Ta₃Pd₃Te₁₄ has no forbidden gap: it is a metal.

For BiPd, the forbidden gap is zero.